Another example is Ho₄O₄Se₃, with a bandgap of about 1.34 eV.

It takes about 4.64 eV to lift an electron across the bandgap of Ba₂In₂Si₃O₁₀S.

The accepted value for the bandgap of DyOBr is approximately 5.41 eV.

The bandgap in NdCuTeO amounts to about 2.26 eV.

The conduction band of LaMnO₃ lies about 1.1 eV above its valence band.

Another example is Tm(IO₃)₃, with a bandgap of 4.1 eV.